The valence and conduction bands of Cu₃LiSn₂O₆ are separated by 2.2 eV.

NbSn₂ is a metal, with no bandgap.

Cs2SnI0.43Cl5.57 has a wider bandgap (3.32 eV) than SnS1.7Se0.3 (1.87 eV).

Ni₃Sn₂S₂ has a bandgap of 0 eV. It is a metal.

Sn₃Se₅S has a 1.41 eV bandgap.

Take the bandgap of Sn₃PO₄F₃ to be 4.31 eV.

EuCu₂SnSe₄'s bandgap is approximately 1.55 eV.

SnS1.25Se0.75 is a semiconductor with a bandgap of about 1.71 eV.

What is the bandgap of Nb₄Sn? It has none, as it is a metal.